The band gap of Ca2InSbO6 is approximately 4.5 eV.

Ga1.2In0.8O3 is a wide-gap material with a band gap of 3.82 eV.

InPb has no band gap: it is a metal.

Take the band gap of Al0.66In1.34Se3 to be 2.2 eV.

The conduction band of InPS4 lies about 3.44 eV above its valence band.

InSb2S4Cl is characterized by a band gap of about 1.8 eV.